| Crystal | Band-gap energy (eV) |
|---|---|
| Sn₄As₃ | 0 |
| lanthanum tristannide | 0 |